The valence and conduction bands of Mg0.375Mn0.625GeN2 are separated by around 2.7 eV. BaAlGe has no gap: it is a metal. It takes about 1.8 eV to lift an electron across the gap of cadmium germanium diphosphide. Li2Ga2GeS6 possesses a gap of 3.51 eV. Take the gap of cesium germanium iodide (CsGeI3) to be about 1.6 eV. The conduction band of Pb0.94Ge0.06Se lies about 0.28 eV above its valence band. Germanium diarsenide (GeAs2) is known to have a gap of approximately 1.06 eV. E_g(GeFe2O4) = 2.3 eV. The gap of platinum digermanide (PtGe2) is 0 eV, as it is metallic. The gap of CuFe2Ge2 is 0 eV, as it is metallic.